Na3BiO4's bandgap is 2.61 eV. Na2W4O13 is known to have a bandgap of around 3.1 eV.